{"formula": "PrFe0.9Ru0.1AsO (P4/nmm, tetragonal ZrCuSiAs type, 300 K)", "source": "experimental", "unit cell": "a = 3.99 Å, c = 8.59 Å"}
{"formula": "GdCdPd (P-62m)", "source": "experimental", "unit cell": "a = 7.582 Å, c = 3.918 Å"}